Eg(Ba2As2S4.8Se0.2) = 1.92 eV.

The conduction band of cadmium silicon arsenide (CdSiAs2) lies 1.55 eV above its valence band.

Take the bandgap of Ba2As2Se5 to be 1.45 eV.

The bandgap of AsPd5 is 0 eV, as it is metallic.

Take the bandgap of InAs0.76P0.24 to be 0.61 eV.

Ruthenium diarsenide is a semiconductor. Its bandgap is 0.8 eV.